compound	band gap (measured) [eV]
GaAs0.9934N0.0066 (F-43m, zincblende, modulated photoreflectance, 300 K)	1.29